The band gap is 2.6 eV in GdV2BiO8, against 0.3 eV in GeV4S8 (F-43m). Vanadium-gallium has no band gap: it is a metal. For LiMgVO4, $E_g$ = 3.43 eV.